Consider FeAsSe, which has a forbidden gap of 0.6 eV. Rb₇NbAs₄'s forbidden gap is about 1.8 eV. The forbidden gap in As0.41P0.59 amounts to about 0.19 eV. What is the forbidden gap of PrOs₄As₁₂? It has none, as it is a metal.